Measured properties

formula, source, unit cell
"H9C5N3Cl2 (P21/c, 296 K)", measured, 10.7 Å³ per atom
"ErCuGe (P63mc, polycrystal, 300 K)", measured, c = 7.08 Å
"KIO4 (I41/a, 297 K)", measured, "a = 5.73 Å, c = 12.61 Å"
"C5H6O2N3I (P212121, 173 K)", measured, "a = 6.7 Å, b = 9.24 Å, c = 13.48 Å, 12.3 Å³ per atom"
"Sn0.95Co0.05O2 (P42/mnm, nanostructure)", measured, "a = 4.74 Å, c = 3.19 Å"
"ScAuGe (P63mc, powder)", measured, a = 4.31 Å
"CsMnP (P4/nmm, powder, 5 K)", measured, c = 8.74 Å
"SiO2 (R-3, 183 K)", measured, "a = 13.78 Å, c = 41.55 Å, 19.0 Å³ per atom"
"CaTiO3 (Pnma, orthorhombic perovskite, Pbnm setting)", measured, "a = 5.38 Å, b = 5.44 Å, c = 7.64 Å"
Na3Al0.7125Ga0.2375Cr0.05F6 (P21/c), measured, "a = 5.42 Å, b = 5.61 Å, c = 9.48 Å"
BaCl2 (Fm-3m), measured, "a = 7.34 Å, 33.0 Å³ per atom"
ErTi2Ga4 (I4/mmm), measured, "a = 6.71 Å, c = 5.47 Å, 17.6 Å³ per atom"
WO3 (P6/mmm), measured, "a = 7.3 Å, c = 3.9 Å, 15.0 Å³ per atom"
NaV2O5 (C2), measured, 12.1 Å³ per atom
PuFe2 (Fd-3m), measured, a = 7.15 Å
NdS2 (Fd-3m), measured, "a = 8.02 Å, 21.5 Å³ per atom"